Values from experiment

[experimental] HI (C2/c): unit cell = 28.91 Å³ per atom